Values from experiment

YFe0.282Ge2 (Cmcm) | experimental | unit cell a = 4.097 Å, b = 15.839 Å, c = 3.977 Å
MgTa2O6 (P42/mnm) | experimental | unit cell a = 4.719 Å, c = 9.2 Å, 11.38 Å³ per atom
LiH6C4O6Cl (P-1, 110 K) | experimental | unit cell 10.29 Å³ per atom
H13S2N3O8 (P-1, 126 K) | experimental | unit cell 8.59 Å³ per atom
VCoO4 (Pbcn, 300 K) | experimental | unit cell a = 4.501 Å, b = 5.554 Å, c = 4.833 Å
C10H10Ru (Pnma, 290 K) | experimental | unit cell a = 7.11 Å, b = 8.975 Å, c = 12.793 Å
YTiSi (P4/nmm, powder) | experimental | unit cell c = 7.543 Å
EuZn2Sb2 (P-3m1) | experimental | unit cell a = 4.494 Å, c = 7.615 Å
V3Ir (Pm-3n) | experimental | unit cell a = 4.786 Å, 13.70 Å³ per atom
Cu2BiPO6 (Pnma) | experimental | unit cell a = 11.776 Å, b = 5.173 Å, c = 7.79 Å, 11.86 Å³ per atom
Cu2.10Zn1.04Ge0.53Si0.43Se4 (I-4) | experimental | unit cell a = 5.595 Å, c = 10.975 Å
CdPSe3 (R-3, powder, 295 K) | experimental | unit cell a = 6.508 Å, c = 20.056 Å